HfNi₂Al is a metal (Eg = 0 eV). The band gap of U₃Bi₄Ni₃ is about 0.1 eV.